For Er₂Ti₂S₂O₅, Eg = 1.94 eV.

For Li₂TiTeO₆, Eg = 3.67 eV.